| Crystal | Gap (eV) |
|---|---|
| CsBiC₄ | 0 |
| CuBiS₂ | 1.65 |
| SiBiTe₃ | 0.25 |
| CuBi(PSe₃)₂ | 1.2 |
| bismuth zirconate (Bi₂Zr₂O₇) | 2.27 |
| bismuth disulfide (BiS₂) | 1.1 |
| Mg3Sb1.1Bi0.9 | 0.24 |
| bismuth(III) iodide (BiI₃) | 1.7 |
| TlBiP₂S₆ | 1.81 |
| BaFMgBi | 0.9 |